Band gap
- Mn₂B: 0 eV
- LiMn₂O₄: 1.2 eV
- Mn₅Ge₃: 0 eV
- NaSn0.5Mn0.5S2: 0.7 eV
- MnF₂: 9.0 eV
- MnCd₄Te₅: 1.72 eV
- BaMnSnS₄: 1.9 eV
- Mn0.55Zn0.45GeN2: 2.6 eV
- Mn0.47Zn0.53SiN2: 3.8 eV
- Cd0.89Mn0.11Te: 1.75 eV